For Ba2CaWO6, $E_g$ = 3.6 eV.

W2Zr has no band gap: it is a metal.

CuWO4 is characterized by a band gap of about 2.3 eV.

MoWC2 is a metal, with no band gap.

Pr3WO6Cl3 has a band gap of about 3.34 eV.

For Cu2WS4, $E_g$ = 2.1 eV.